Cs3Bi2Br4.48Cl4.52
Gap: 2.78 eV

PbBi4Te7
Gap: 0.2 eV

Ba2Bi3
Gap: 0 eV

Cs3Bi2Cl9
Gap: 3.28 eV